Some typical values of the band-gap energy are 2.26 eV for ZnEuGeS4, 3.29 eV for Na2Ga2GeS6, 2.58 eV for holmium sesquisulfide and 2.7 eV for BaSF.